For Li₂MnO₃, the bandgap is 2.17 eV.

Take the bandgap of LiIn₂CuSe₄ to be around 1.5 eV.